For wolfram (W), the gap is zero. Tungsten trioxide (WO₃) is a semiconductor. Its gap is about 2.7 eV. RuW is a metal, with no gap. What is the gap of IrW₃? It has none, as it is a metal.